Reported measurements

AgAlSe2 (I-42d) | measured | band gap 2.55 eV
ZnPS3 (C2/m) | measured | band gap 3.4 eV
Cd0.96Ca0.04S (P63mc, film, optical transmission) | measured | band gap 2.48 eV
CaCd2P2 (P-3m1, powder, photoluminescence) | measured | band gap 1.58 eV
Sn0.60Ge0.40Se (Pnma, nanostructure, diffuse reflectance) | measured | band gap 0.99 eV
Cu2BaGeSe4 (P31, film, trigonal, UPS/IPES) | measured | band gap 1.9 eV
Cu2GeS3 (Cc, film, optical absorption) | measured | band gap 1.55 eV
GaAs0.822Bi0.178 (F-43m, film, optical absorption edge, 300 K) | measured | band gap 0.52 eV
CdIn2S4 (Fd-3m, nanostructure, cubic spinel, UV-vis diffuse reflectance) | measured | band gap 2.37 eV
Cu2GeS3 (Cc, exciton photoluminescence) | measured | band gap 1.59 eV
CsI3 (Pnma) | measured | band gap 1.79 eV
Ga2SbAs (F-43m, low-temperature photoluminescence) | measured | band gap 0.79 eV
Cu3VS4 (P-43m, nanostructure, UV-vis absorption) | measured | band gap 1.34 eV
Cd0.86Mg0.14Te (F-43m, photoluminescence and reflectivity, 300 K) | measured | band gap 1.74 eV
NaTePO5 (P-1, powder, UV-vis-NIR diffuse reflectance, 298 K) | measured | band gap 3.83 eV
BiOI (P4/nmm, powder, tetragonal, UV-vis diffuse reflectance) | measured | band gap 1.9 eV